Going from thallium indium sulfide to NaIn₅S₈, the gap rises from 2.2 eV to 2.4 eV.

Al0.9In1.1Se3 is a semiconductor whose gap is around 2.3 eV.

In₂FeS₄'s gap is 1.38 eV.

Consider indium nitride, which has a gap of 0.7 eV.

With a gap of 2.2 eV, Al0.66In1.34Se3 is a semiconductor.